For OsAs₂, the energy gap is approximately 0.9 eV.

Lithium zinc arsenide is a semiconductor. Its energy gap is 1.51 eV.

Eu(ZnAs)₂ is a semiconductor with an energy gap of about 1.12 eV.

How wide is the energy gap in magnesium arsenide (Mg₃As₂)? It's 2.6 eV.

$E_g$(GaP0.2As0.8) = 1.65 eV.

It takes approximately 0.64 eV to lift an electron across the energy gap of Ga0.938In0.062As0.059Sb0.941.